formula	value (measured) [at.% Nb]
AlFe (Pm-3m, polycrystal): Solubility limit of Nb in B2 FeAl: approximate Nb content of the B2 phase coexisting with the C14 (Fe,Al)2Nb Laves phase in Fe50Al50-nNbn alloys (n = 3 to 7, Nb added in place of Al), both as cast and after annealing at 1000 C then 400 C	3
Ti2Sn (P63/mmc, polycrystal, 1173 K): Solid solubility of Nb (replacing Ti) in Ti2Sn at 1173 K, as a percentage of all atoms and stated as a lower bound: the highest Nb content measured in the Ti2Sn phase (Ti51.7Nb12.2Sn36.1), in equilibrium with Ti3Sn and Ti3Nb3Sn2	12.2